Experimental results

Experiments find that PbMoO4 (I41/a, (100) face) has a nanoindentation hardness of 1.8 GPa.